Bi2O3 (α) is a semiconductor. Its forbidden gap is 2.85 eV.

How wide is the forbidden gap in BiFeWO6? It's around 2.35 eV.

Bi3Ni is a metallic conductor, and has no forbidden gap.

The valence and conduction bands of KBiS2 (alloy) are separated by about 1.23 eV.